Values from experiment

composition & method & value [1e-2 1/kbar] \\
\hline
MnSi (P213, 4.2 K): Logarithmic pressure derivative of the saturated moment per Mn, d ln(m)/dP, at 4.2 K under hydrostatic pressure from 0 to 10.2 kbar (negative: the moment falls on compression) & experiment & -1.27 \\